KPb₂Br₅ possesses a bandgap of 4.12 eV. Pb₁₄As₆S₂₃ is a semiconductor. Its bandgap is approximately 1.38 eV.